CuLa3GeSe7 is a semiconductor whose bandgap is approximately 2.0 eV.

The valence and conduction bands of cadmium germanium diarsenide (CdGeAs2) are separated by around 0.53 eV.

How wide is the bandgap in Cu0.88Ga0.815Ge0.17S2? It's around 2.15 eV.

How wide is the bandgap in GeSnS3? It's about 2.23 eV.

It takes about 3.8 eV to lift an electron across the bandgap of Na2SrGeS4.

Magnesium germanium diphosphide (MgGeP2) is a semiconductor. Its bandgap is about 2.0 eV.

For Pb2GeSe4, E_g = 1.42 eV.

The conduction band of Ge0.8Si0.2 lies 0.86 eV above its valence band.

What is the bandgap of Ce(AgGe)2? It has none, as it is a metal.

LuGe2 is a metal (E_g = 0 eV).